With an energy gap of around 2.38 eV, rubidium hexachlorotellurate(IV) (Rb₂TeCl₆) is a semiconductor.

For RbAu(IO₃)₄, the energy gap is about 2.5 eV.

What is the energy gap of rubidium bromide? It is 7.4 eV.

The valence and conduction bands of Rb₃AuP₂Se₈ are separated by approximately 2.22 eV.

Rb₂TiCu₂S₄ exhibits an energy gap of 2.19 eV.

What is the energy gap of Rb₂Ba(MoO₄)₂? It is 4.4 eV.

Rubidium lanthanum tantalate (RbLaTa₂O₇) has a 3.88 eV energy gap.

RbPAuSe₃ exhibits an energy gap of around 1.95 eV.

RbH₃(SeO₃)₂ has a 4.84 eV energy gap.

For Rb₂Sn₄S₉, the energy gap is 2.56 eV.